Reported measurements

- HgTe (F-43m): Cubic lattice constant of zinc blende HgTe0.85S0.15 (15% of Te replaced by S) compressed to 14 kbar at room temperature, down from 6.382 A at zero pressure: value (measured) 6.329 A
- Li (Fm-3m, 9-layer polytype, powder, 20 K): Lattice constant a (hexagonal axes) of Li in the rhombohedral 9R structure (R-3m) at 20 K and ambient pressure: value (measured) 3.101 A
- ZrCoH3 (Cmcm, powder): Zr-D distance for deuterium on the minority 8e interstitial site with 10% of Co replaced by Ni (ZrCo0.9Ni0.1D3); unchanged within error from 1.937 A without Ni: value (measured) 1.94 A
- Ce (Fm-3m): Lattice constant a of monoclinic C2/m alpha''-Ce (four-atom cell) at 8.3 GPa and room temperature: value (measured) 5.813 A
- BiI (C2/m, 300 K): Lattice constant b (chain axis) of alpha-Bi4I4 (C2/m, double-layer stacking) at 300 K; almost unchanged, 4.4288 A, in beta-Bi4I4 (C2/m, single-layer stacking) at 310 K: value (measured) 4.4304 A
- Cs2NiO2 (I4/mmm): Ni–O bond length of the linear O–Ni–O unit with all Cs replaced by Rb (Rb2NiO2, x = 1); it is 1.68 Å in Cs2NiO2, the same within experimental error: value (measured) 1.67 A
- B (R-3m, 293 K): Length of the three-centre B2-B2 bond between icosahedra in alpha-boron, its most compressible bond, under a quasi-hydrostatic pressure of 59 GPa at 293 K, shortened from 1.9869 A at 5.7 GPa: value (measured) 1.8143 A
- C22H14 (P-1, powder): Spacing d001 of the herringbone layers of pentacene at 4.96 GPa hydrostatic pressure, down from 14.179 A at ambient pressure: value (measured) 13.583 A